Band gap
- CuIn0.88Ga0.12Se2: 1.02 eV
- LaNi₂Cu₃: 0 eV